The bandgap is 0 eV for Ce4Sb3, 2.83 eV for Cs3Sb1.48Bi0.52Cl9, 1.2 eV for RuSb2Te, 1.56 eV for TlSbS2, 0.27 eV for U3Ni3Sb4 and 0.16 eV for FeNiSb6.